Values from experiment

In the laboratory, K2IrBr6 (P4/mnc, powder, 140 K) shows a unit cell of a = 7.186 Å, c = 10.395 Å. In the laboratory, La2NiO4 (I4/mmm) shows a unit cell of a = 3.869 Å, c = 12.646 Å, 13.52 Å³ per atom. In the laboratory, KTeF5 (Pbcm) shows a unit cell of a = 4.735 Å, b = 9.209 Å, c = 11.227 Å, 17.48 Å³ per atom. According to lab measurements, Ti2AlC (P63/mmc, powder) has a unit cell of a = 3.063 Å, c = 13.645 Å. In the laboratory, LiH4C6SO4F9 (P21/c, 173 K) shows a unit cell of 11.94 Å³ per atom. In the laboratory, LuGa3 (Pm-3m, powder, cubic AuCu3-type) shows a unit cell of a = 4.19 Å. In the laboratory, Co0.86Te (P63/mmc) shows a unit cell of a = 3.895 Å, c = 5.381 Å. In the laboratory, V0.9W0.1PO5 (P4/n) shows a unit cell of a = 6.05 Å, c = 4.362 Å. According to lab measurements, HgNO3 (P21) has a unit cell of 15.12 Å³ per atom. In the laboratory, Na0.99FeO2 (R-3m, 300 K) shows a unit cell of a = 3.025 Å, c = 16.091 Å. According to lab measurements, NpCl4 (I41/amd) has a unit cell of a = 8.25 Å, c = 7.457 Å, 25.38 Å³ per atom. According to lab measurements, LaSb0.77Bi0.23Te (P4/nmm, 298 K) has a unit cell of a = 4.412 Å, c = 9.578 Å. In the laboratory, Ca2CdP2 (Cmc21, 296 K) shows a unit cell of a = 4.207 Å, b = 16.12 Å, c = 7.064 Å, 23.95 Å³ per atom. According to lab measurements, N2H14NiC4O6Cl2 (P21/c, 120 K) has a unit cell of 9.90 Å³ per atom. In the laboratory, H2AuC3SNCl3 (C2/c, 100 K) shows a unit cell of 18.07 Å³ per atom. In the laboratory, Sr5Nb5O17 (Pnnm, 295 K) shows a unit cell of a = 5.674 Å, b = 32.456 Å, c = 3.995 Å, 13.62 Å³ per atom. In the laboratory, C48H20Cl4 (P-1, 200 K) shows a unit cell of a = 4.074 Å, b = 14.151 Å, c = 14.771 Å. In the laboratory, LuSiAu (P-6m2) shows a unit cell of a = 4.267 Å, c = 7.151 Å, 18.79 Å³ per atom. In the laboratory, MnSn2 (I4/mcm) shows a unit cell of a = 6.659 Å, c = 5.447 Å, 20.13 Å³ per atom. According to lab measurements, Dy3BWO9 (P63, powder, hexagonal, 300 K) has a unit cell of a = 8.513 Å, c = 5.341 Å. In the laboratory, C3H3O2N3 (P21/c) shows a unit cell of 9.97 Å³ per atom. In the laboratory, Fe2As2H2PbO10 (C2/m) shows a unit cell of 11.50 Å³ per atom. According to lab measurements, NdBMoO6 (P21/c, 292 K) has a unit cell of 12.36 Å³ per atom. In the laboratory, GeBi2Te4 (R-3m, powder) shows a unit cell of c = 41.259 Å. According to lab measurements, Bi2SO2 (Pnnm) has a unit cell of b = 11.916 Å. According to lab measurements, ScAlAgPd (Fm-3m) has a unit cell of a = 6.436 Å. In the laboratory, Mn5Si0.1P0.9B2 (I4/mcm, 295 K) shows a unit cell of a = 5.539 Å, c = 10.475 Å. According to lab measurements, Nb0.521V0.479C (Fm-3m) has a unit cell of a = 4.341 Å. In the laboratory, Al2O3 (R-3c) shows a unit cell of a = 4.761 Å, c = 12.996 Å, 8.50 Å³ per atom. In the laboratory, HoSeClO3 (Pnma, 293 K) shows a unit cell of a = 7.209 Å, b = 6.926 Å, c = 8.769 Å, 18.24 Å³ per atom. In the laboratory, Ce3Co4Sn13 (Pm-3n, 295 K) shows a unit cell of a = 9.593 Å. According to lab measurements, CuBi0.1Sb0.9S2 (Pnma) has a unit cell of a = 6.029 Å, b = 3.808 Å, c = 14.5 Å.